Gap
- Ba₂InO₃F: 4.28 eV
- La₃InO: 0 eV
- Sn(IO₃)₄: 3.96 eV
- CaBi₂Nb₂O₉: 3.46 eV
- EuCu₃Fe₄O₁₂: 0.12 eV
- NdHfO₂N: 3.4 eV